Table 3. Band-gap energy of some solids
Material	$E_g$ (eV)
EuSe	1.8
Ba2Cr4GeSe10	0.64
Cs2MgGe3Se8	2.04
Ga2Se3 (sphalerite)	1.98
NaZrCuSe3	1.0
PbMo6Se8	0